The band gap of Ca5C60 is 0 eV, as it is metallic.

For thulium nickel borocarbide (TmNi2B2C), the band gap is zero.

The band gap of NaH4C3N3O4 is around 5.06 eV.

Bi2O2NCN is a semiconductor with a band gap of approximately 1.8 eV.

The band gap is 5.47 eV in C (diamond), against 2.58 eV in C16H22Br6F2N2Sn.